Table 7. Band gap of some solids
Material	Eg (eV)
Cs2Sn0.25Ti0.75Br6	1.81
BaSn2S5	2.35
Ca3Co4Sn13	0
Nb2Sn2O7	2.3